How wide is the bandgap in Sr2ZnTeO6? It's about 4.14 eV.

Li2SrTa2O7 has a 3.9 eV bandgap.